CeInPt4
Bandgap: 0 eV

strontium indium oxide (SrIn2O4)
Bandgap: 3.6 eV

Ce2RhIn8
Bandgap: 0 eV

AgIn5S8
Bandgap: 1.8 eV